Sr2Co(BO3)2 has a wider band gap (3.5 eV) than Sr2Sb2S3O2 (2.44 eV).

How wide is the band gap in praseodymium sesquioxide? It's 3.8 eV.

BaCoSO is a semiconductor with a band gap of 1.3 eV.

The band gap is 4.84 eV in Rb3Na(MoO4)2, against 3.5 eV in potassium hexatitanate.

Sr2CeIrO6 possesses a band gap of around 0.3 eV.

The band gap is 4.0 eV in strontium bismuth tantalum oxide (SrBi2Ta2O9), against 3.9 eV in SrGeOS2.

Another example is Ba3Sc1.5In0.5O5Cu2S2, with a band gap of approximately 2.8 eV.